Measured properties

- CoPt (P4/mmm, on an epitaxial film): direction of the moments (measured) along c
- CeFeAsO (P4/nmm, below 4 K, by neutron diffraction, on a single crystal): direction of the moments (measured) in the basal plane
- ErMg2 (P63/mmc, at 3.7 K, by neutron diffraction, on a powder): direction of the moments (measured) along c
- SrMn2As2 (P-3m1, down to 1.8 K, by magnetic susceptibility, on a single crystal): direction of the moments (measured) in the basal plane